BiSCl
Bandgap: 1.89 eV

CsGdZnS₃
Bandgap: 3.7 eV